Tl5Te3 has a bandgap of 0 eV. It is a metal. The bandgap is 2.4 eV in KAgTeS3, against 0.22 eV in Bi2Te2S. PbFe2Te4 is characterized by a bandgap of 0.55 eV.